BaPd(SeO3)2's band gap is 2.15 eV. The conduction band of C4H4N6O5 lies 2.45 eV above its valence band. The band gap of NpRh3 is 0 eV, as it is metallic. Np has a band gap of 0 eV. It is a metal. For NpRh2Sn, the band gap is zero. For TlNi2Se2, the band gap is zero. Sc3NiC4 has no band gap: it is a metal. It takes 2.97 eV to lift an electron across the band gap of NiWO4. The band gap of Ni3Ga is 0 eV, as it is metallic. E_g(NiCr2O4) = 1.8 eV.